| Material | $E_g$ (eV) |
|---|---|
| EuIr₄In₂Ge₄ | 0.26 |
| Ba1.9Eu0.1MgSi2O7 | 6.89 |
| KEuPSe₄ | 1.88 |
| EuCu₅ | 0 |
| Eu | 0 |
| EuO | 1.12 |